| Crystal | E_g (eV) |
|---|---|
| EuSe | 1.8 |
| C₂₀H₆F₁₂N₂S₂ | 2.91 |